Zn0.1Cd0.9Te0.1S0.9 is a semiconductor. Its bandgap is 2.16 eV. Cd0.97Be0.03Te has a bandgap of approximately 1.61 eV. What is the bandgap of CdCl2? It is approximately 6.4 eV. Take the bandgap of Cd4HgTe5 to be 1.05 eV. Cd2Hg2Br2S2 is a semiconductor. Its bandgap is around 2.41 eV. Cu2CdGeSe4 is a semiconductor whose bandgap is about 1.2 eV.